The gap is 1.43 eV for AgMnO2, 3.1 eV for Ag2Nb4O11, 0.23 eV for AgFeSe2 and 3.12 eV for AgIn(WO4)2.